It takes about 1.9 eV to lift an electron across the gap of Si4P4Ru.

SrFe2P2 is a metal ($E_g$ = 0 eV).

CaCd2P2 is known to have a gap of about 1.58 eV.

GaAs0.4P0.6 is a semiconductor whose gap is 2.1 eV.

The gap in PdPAs amounts to 0.45 eV.

The gap of boron subphosphide is around 3.3 eV.

For LuNi4P2, the gap is zero.

The gap in Rb4GeP4S12 amounts to 3.0 eV.

Rb2InP2S7 is a wide-gap material with a gap of 3.23 eV.

What is the gap of tungsten diphosphide? It has none, as it is a metal.